Sr2ScO3CuSe has a band gap of around 2.95 eV. Tl4SnSe4 has a band gap of 1.5 eV. Cu2ZnGeSe4 has a wider band gap (1.63 eV) than Cu3AsSe4 (I-42m) (0.88 eV).